Measured properties

## Ni0.632V0.368 (Fm-3m)
Experimental results
unit cell: a = 3.609 Å

## Ag2.16Ga0.84 (P-62m)
Experimental results
unit cell: a = 7.771 Å, c = 2.879 Å

## C2H5O4N8 (P-1, 173 K)
Experimental results
unit cell: 9.63 Å³ per atom

## LiFePO4 (Pnma, powder, olivine, Pnma setting)
Experimental results
unit cell: a = 10.322 Å, b = 6.003 Å, c = 4.686 Å

## Zr2Ni2InSb (F-43m)
Experimental results
unit cell: a = 6.104 Å

## Nb2SB0.05C0.95 (P63/mmc, 293 K)
Experimental results
unit cell: a = 3.284 Å, c = 11.5 Å

## CoAl2O4 (Fd-3m, powder, spinel, 300 K)
Experimental results
unit cell: a = 8.101 Å

## C5H3Cl2OP (P21, 293 K)
Experimental results
unit cell: 14.51 Å³ per atom

## Na3ClO (Pm-3m)
Experimental results
unit cell: a = 4.5 Å

## InAg3 (P63/mmc)
Experimental results
unit cell: a = 2.961 Å, c = 4.778 Å

## Na4CoO3 (Cc)
Experimental results
unit cell: 14.67 Å³ per atom

## LiFeAs (P4/nmm, powder, tetragonal)
Experimental results
unit cell: a = 3.77 Å, c = 6.351 Å

## Fe0.5Co0.5Sb2O4 (P42/mbc, 300 K)
Experimental results
unit cell: a = 8.546 Å, c = 5.918 Å

## C2HON5 (P21/c, 296 K)
Experimental results
unit cell: 11.18 Å³ per atom

## MgH18I2O9 (P21/c, 200 K)
Experimental results
unit cell: 11.40 Å³ per atom

## Er2Te4SO14 (P-1, 100 K)
Experimental results
unit cell: 14.03 Å³ per atom